Table 3. Band gap of some solids
Material	E_g (eV)
KAl0.33Te1.67O6	2.05
K4Ce2Ta10O30	2.3
K2La2Ti3O10	3.6
KHfCuSe3	1.3
K3Sm(AsS4)2	2.2
K0.3MoO3	0.15